Energy gap
- Rh3Y: 0 eV
- yttrium sesquichloride (Y2Cl3): 1.14 eV